E_g(SnS0.34Se1.66) = 1.41 eV.

Zirconium triselenide is characterized by an energy gap of approximately 1.1 eV.

La3Se4 has an energy gap of 0 eV. It is a metal.

K2ZnSe2 is a wide-gap material whose energy gap is 3.4 eV.